Tl₂Mo₆Se₆ has no band gap: it is a metal.

Mo₅Ge₃ is a metal ($E_g$ = 0 eV).

Molybdenum(IV) telluride ($E_g$ = 1.0 eV) is a semiconductor.

Going from Pb0.4Ca0.3Sr0.3MoO4 to Rb₃Na(MoO₄)₂, the band gap rises from 3.4 eV to 4.84 eV.

For magnesium molybdate, $E_g$ = 4.97 eV.

Bi₂Mo₂O₉ has a 3.1 eV band gap.

Molybdic anhydride is a semiconductor whose band gap is 3.0 eV.

Sr₂MoO₄ is a metallic conductor, and has no band gap.

The band gap of CaMo₆S₈ is 0 eV, as it is metallic.